What is the band gap of Th2C3? It has none, as it is a metal.

What is the band gap of ThAsSe? It has none, as it is a metal.